How wide is the forbidden gap in Ga0.6In0.4Sb? It's 0.4 eV.

The forbidden gap in indium sulfide amounts to 2.0 eV.

The conduction band of Cs2In2Cl6 lies 3.0 eV above its valence band.

CuIn5Te8's forbidden gap is 0.94 eV.

Gd2InSbO7 has a wider forbidden gap (2.9 eV) than In2Se3 (R3m) (1.35 eV).